The band gap of Cu₃LiSn₂O₆ (2.2 eV) is narrower than that of zinc metastannate (3.5 eV).

Zr2.86N3.52O0.48's band gap is 1.75 eV.

The band gap in bismuth iron chromium oxide amounts to around 1.5 eV.

For NaTePO₅, E_g = 3.83 eV.

K₂V₃O₈ is characterized by a band gap of 0.5 eV.